Values from experiment

Cu (Fm-3m): Slope of the cubic lattice constant of fcc Cu with substitutional Al content (Vegard coefficient), from a straight-line fit to the measurements of Tomokiyo et al.; positive means the lattice expands by measurement -> value 0.0027 Å per at.% Al